Reported measurements

compound	value (lab-measured) [eV/kbar]
Te (P3121): Approximate initial slope of the band gap with pressure, dEg/dP at atmospheric pressure; negative means the gap narrows on compression from its ambient 0.33 eV	-0.017